{"formula": "Nb3Sn (Pm-3n, polycrystal): Approximate highest Si content dissolved in A15 Nb3Sn after annealing at 900 C, as a share of all atoms (Si replaces Sn, Si/Sn about 1); little changed from the as-cast content, and bulk equilibrium was not fully reached", "source": "measured", "value [at.%]": 13}
{"formula": "La2Co3 (Cmce): Solubility limit of Fe in La2Co3: the most Fe the phase was found to dissolve, in atomic percent of all atoms, in a study of the Co-Fe-La liquidus and solidus", "source": "measured", "value [at.%]": 3.2}
{"formula": "Al3Pd2 (P-3m1, polycrystal): Mo solubility in Pd2Al3 at 860 °C: Mo content, as a share of all atoms, of the Pd2Al3 phase (Mo0.2Pd40.8Al59.0) in equilibrium with two Mo-rich ternary phases; the site Mo takes was not determined", "source": "measured", "value [at.%]": 0.2}
{"formula": "MnNi (Pm-3m, polycrystal): Solubility limit of Si in the high-temperature B2 phase of NiMn, in at.% of all atoms, along Ni50Mn50-xSix (Si nominally replacing Mn, not Ni) in alloys equilibrated at 850-1000 degC; beyond it a Ni3Mn2Si2-type phase precipitates", "source": "measured", "value [at.%]": 4}